Band gap
- Re2Y: 0 eV
- yttrium dicarbide (YC2): 0 eV
- strontium yttrium oxide: 6.1 eV
- YRuB2: 0 eV
- Yb2Ni12P7: 0 eV
- YbNiSn: 0 eV
- NaYbO2: 4.5 eV
- ytterbium vanadate (YbVO4): 3.79 eV
- ytterbium monosulfide (YbS): 1.0 eV
- GePtYb: 0 eV